The band gap in Ca2PbO4 amounts to approximately 2.94 eV.

KCaF3's band gap is 10.86 eV.

The band gap of Ca2CuO2Cl2 is 2.04 eV.

CaHg is a metal, with no band gap.

For CdHgC4(SN)4, the band gap is 3.27 eV.

C16H24Cl4CuN2 has a 2.53 eV band gap.